What is the band gap of Cr? It has none, as it is a metal. Ba₂Cr₄GeSe₁₀ is a semiconductor. Its band gap is approximately 0.64 eV. $E_g$(AgCrSe₂) = 0.5 eV. The band gap of UCo₂Ge₂ is 0 eV, as it is metallic. The accepted value for the band gap of Co₂GeO₄ is 3.16 eV. Sc₃CoC₄ is a metal ($E_g$ = 0 eV). Ba₂CoO₂Ag₂Se₂ possesses a band gap of around 1.49 eV. Li₂Co(WO₄)₂'s band gap is approximately 2.96 eV. Co₂MnGe is a metallic conductor, and has no band gap. Co₂O₃ exhibits a band gap of around 1.8 eV.